What is the band gap of MgDy2S4? It is around 2.38 eV.

What is the band gap of Dy? It has none, as it is a metal.

The accepted value for the band gap of Dy3GaS6 is 2.8 eV.

DyOBr is an insulator whose band gap is around 5.41 eV.

For Dy4Ti(SeO)4, $E_g$ = 0.31 eV.

The valence and conduction bands of CsCdDySe3 are separated by around 2.57 eV.